Some typical values of the band gap are 3.9 eV for La4Ti3O12, 0 eV for titanium trialuminide, 0 eV for Ti3S and 2.2 eV for La5Ti2AgS5O7.